InAs (F-43m, film, 10 K): Average saturation magnetic moment per doped Fe atom at 10 K, with 5% of In replaced by Fe (electron-doped, ferromagnetic film; the average includes regions that stay paramagnetic) by measurement -> value 2.2 muB per Fe atom